| Crystal | Band gap (eV) |
|---|---|
| LiLa3SnS7 | 2.4 |
| Cu6PS5Cl | 2.22 |